It takes 4.1 eV to lift an electron across the gap of Sr3GeOS4.

For SrIrO3, the gap is zero.

SrY2O4 has a 6.1 eV gap.

SrNi2P2 has no gap: it is a metal.